Band-gap energy
- Pb2P2Se6: 1.88 eV
- InPS4: 3.44 eV